Some typical values of the bandgap are 2.62 eV for Cs2SnI2Cl2, 1.38 eV for K2TeI6, 1.8 eV for Pb5S2I6, 3.91 eV for Li6PS5I, 1.3 eV for Cs2PtI6, 1.73 eV for Cs2TeBr4I2, 6.1 eV for LiI, 2.45 eV for AgBr0.75I0.25, 1.31 eV for Cs2Au2I6 and 6.1 eV for RbI.